Another example is Sr3Ti2O5F4, with a band gap of 3.51 eV. What is the band gap of samarium dititanate? It is about 3.5 eV. For titanium monoaluminide (TiAl), the band gap is zero. It takes approximately 3.79 eV to lift an electron across the band gap of CaLa4Ti4O15.